The band gap is 3.85 eV for calcium monoselenide (CaSe) and 2.48 eV for NaInS0.5Se1.5.